- KBr (Fm-3m): Eu2+ Stokes shift (experimental) 0.22 eV